The conduction band of BaFe2(PO4)2 lies 1.5 eV above its valence band.

Fe2P is a metal, with no forbidden gap.